NaAu(IO3)4 is a semiconductor with a band gap of approximately 2.6 eV. NaBr is characterized by a band gap of 7.5 eV. Take the band gap of Na2ZnSe2 to be 2.9 eV. For Hg2Na, the band gap is zero. Na6Si3S8O is a wide-gap material whose band gap is 3.57 eV. NaSbTe2 is known to have a band gap of 0.47 eV. The accepted value for the band gap of Na8Pb2(Ge2S6)2 is 2.43 eV. What is the band gap of Na2Zn2S3? It is 3.6 eV. What is the band gap of Bi0.5Na0.5TiO3? It is about 3.3 eV. NaSn0.5Fe0.5S2 is a semiconductor whose band gap is 1.5 eV.